Laboratory data

composition, source, ordered moment [μB]
"NdCrO4 (I41/amd, at 2 K, by neutron diffraction, on a powder, for Cr)", measured, 0.66
"Mn5O8 (C2/m, powder, for Mn, 9 K)", measured, 2.4
"Fe2N (Pbcn, film, 120 nm, for Fe, 0 K)", measured, 0.028
"NaFe(GeO3)2 (C2/c, powder, for Fe, 1.5 K)", measured, 3.857
"La2CuO4 (Cmce, at a low temperature, by neutron diffraction, on a single crystal, for Cu)", measured, 0.6
"Fe0.5Cu0.5 (Fm-3m, for Fe)", measured, 2.35
"Na2Fe2Se2O (I4/mmm, powder, for Fe)", measured, 3
"AlFe (Pm-3m, for Fe)", measured, 0
"RhSnU (P-62m, by neutron scattering, for U)", measured, 2.1
"U2AsN2 (P-3m1, for U, 4 K)", measured, 1.6
"Cr0.833Fe0.167 (Im-3m, for Cr, 4.2 K)", measured, 0
"Ba2Cu3(ClO2)2 (I4/mmm, powder, for Cu, 5 K)", measured, 0.61
"LaMnO3 (Pnma, powder, orthorhombic perovskite, for Mn)", measured, 3.87
"Ba3NdRu2O9 (C2/c, at 10 K, by neutron diffraction, on a powder, for Nd)", measured, 1.65
"NaFe(WO4)2 (P2/c, for Fe, 1.6 K)", measured, 4.5
"UGa3 (Pm-3m, for U)", measured, 0.7
"RbUO3 (Pm-3m, roughly, at a low temperature, by neutron diffraction, on a powder, for U)", measured, 0.2
"Nd2Sn2O7 (Fd-3m, on a powder, for Nd)", measured, 1.71
"DyCu1.88Ni0.12Si2 (I4/mmm, for Dy)", measured, 6.5
"HoMn2 (P63/mmc, powder, for Ho)", measured, 9.4
"PrRuSi (P4/nmm, for Pr)", measured, 2.67
"Mn2CoGa (F-43m, for Mn, 295 K)", measured, -1.82
"MnPt (P4/mmm, at room temperature, for Mn)", measured, 4.3
"Ho11Ni4In9 (Cmmm, powder, for Ho, 2 K)", measured, 8.9